The band gap is 2.3 eV for Al0.9In1.1Se3, 2.9 eV for Sr₃Sc₂Cu₂Se₂O₅, 0.09 eV for Sb2Se1.5Te1.5, 0.38 eV for Gd₄Ti(SeO)₄, 2.64 eV for BGSe (BaGa₄Se₇), 1.2 eV for tungsten(IV) selenide, 0 eV for AgMo₆Se₈, 0.31 eV for Dy₄Ti(SeO)₄, 0 eV for cobalt diselenide (CoSe₂) and 4.05 eV for magnesium selenide.